With a band gap of around 3.2 eV, calcium magnesium nitride (CaMg2N2) is a wide-gap material.

For Ca3Ir4Ge13, the band gap is zero.

It takes 4.2 eV to lift an electron across the band gap of calcium thiogallate.

CaLa4Ti4O15 exhibits a band gap of 3.79 eV.

The band gap in CaCuO2 amounts to 1.5 eV.

What is the band gap of CaNi3? It has none, as it is a metal.